Table 2. Band gap of some solids
Material	$E_g$ (eV)
NaZrCuS3	1.4
ZrTiO4	3.65
Zr3Al3C5	0
Zr4Pd2O	0
Zr3Sn	0
GeZr3	0
ZrI2	0.1
ZrNb6	0
ZrNi2Sn	0
Hg3Zr	0